How wide is the band gap in BaSr2Sc2Cu2S2O5? It's approximately 3.21 eV.

For Cu4Al3, the band gap is zero.

Cu2SrGeS4 is a semiconductor whose band gap is 2.8 eV.

The accepted value for the band gap of Sr3Sc2Cu2Se2O5 is 2.9 eV.

K2Cu2ThS4 is characterized by a band gap of about 2.17 eV.

CuAlS2 is known to have a band gap of about 3.5 eV.